ThB
Band gap: 0 eV

boron subphosphide (B₆P)
Band gap: 3.3 eV

magnesium heptaboride (MgB₇)
Band gap: 1.9 eV

YRh₃B
Band gap: 0 eV